Laboratory data

NbAl3 (I4/mmm, polycrystal): Approximate solubility limit of Sc, replacing Nb, in tetragonal D022 NbAl3 after 2 h at 1473 K, as a share of all atoms; further Sc forms a separate cubic L12 Al3Sc-based phase | measured | value 1.8 at.% Sc